Band gap
- GaTe: 1.66 eV
- Tl2TeI6: 1.47 eV
- Li2TeS3: 1.95 eV
- CsCdInTe3: 1.78 eV
- ZnGa2Te4: 1.35 eV
- TlInTe2: 0.86 eV
- GdTe: 0 eV
- CsZnErTe3: 2.12 eV
- Sm2Te3: 0.7 eV
- Hg5In2Te8: 0.7 eV